Reported measurements

[lab-measured] SiO2 (Cc): Density of SiO2 as low (alpha) quartz (P3221), against 2.26-2.27 g/cm3 for monoclinic Cc low tridymite in the same table; changing tridymite to low quartz raises the density by about 17%: value = 2.65 g/cm3